Table 1. Band gap of some solids
Material	E_g (eV)
aluminum monophosphide	2.45
cuprous aluminum tetrabromide (CuAlBr4)	4.39
LiAlB14	1.82
YAl2Si2	0
MoAl3	0
CaMg2AlN3	3.54
aluminium antimonide	1.6
aluminium sulfide (Al2S3)	4.1
Mn2Al3	0
AlNb2	0